CsSnBr2Cl is a semiconductor. Its forbidden gap is 2.1 eV.

Consider Y2Cl3, which has a forbidden gap of approximately 1.14 eV.

The conduction band of CrCl3 lies approximately 3.0 eV above its valence band.

E_g(CsBa2GeS4Cl) = 3.33 eV.

With a forbidden gap of 3.22 eV, BiOCl is a wide-gap material.

E_g(RbAuCl4) = 2.37 eV.

The forbidden gap in Pb2TiOF(SeO3)2Cl amounts to 3.34 eV.

Gd2Cl3 exhibits a forbidden gap of 0.85 eV.

The valence and conduction bands of CuCl are separated by around 3.4 eV.

Hg7InS6Cl5's forbidden gap is 2.54 eV.